Tl2Hg3Se4
Forbidden gap: 1.57 eV

Hg0.85Mn0.15Se
Forbidden gap: 0.41 eV

Li2HgSnSe4
Forbidden gap: 1.93 eV

Hg2Mg
Forbidden gap: 0 eV